SrZnSnSe₄ has a band gap of about 2.14 eV.

CeZn is a metal, with no band gap.

The band gap of zinc rhodate (ZnRh₂O₄) is around 2.2 eV.

Going from ZnSe0.5Te0.5 to SrZnSnS₄, the band gap rises from 2.3 eV to 2.83 eV.

It takes 3.8 eV to lift an electron across the band gap of Gd₂TiZnO₆.

What is the band gap of Mn0.55Zn0.45GeN2? It is around 2.6 eV.

Li0.8Zn0.2Ge1.8Ga0.2N3's band gap is about 3.54 eV.

CaMg1.42Zn0.58N2 (Eg = 2.8 eV) is a semiconductor.

Zn₅CdSe₆'s band gap is 2.43 eV.